The band gap in CoSb₂ amounts to 0.17 eV. TiCo is a metal (E_g = 0 eV). The band gap of UCo₂Ge₂ is 0 eV, as it is metallic. EuCo₂P₂ is a metallic conductor, and has no band gap. PdCoO₂ is a metal, with no band gap. CoSn₃ has no band gap: it is a metal.